The bandgap is 4.1 eV for K3Ta3Si2O13, 6.4 eV for LiSi2N3, 1.2 eV for Ir3Si5, 1.9 eV for Si4P4Ru, 1.83 eV for Ag2BaSiSe4 and 1.12 eV for Si.